Table 6. Band-gap energy of some solids
Material	$E_g$ (eV)
Nb₃O₇F	3.39
LaSeF (P4/nmm)	2.2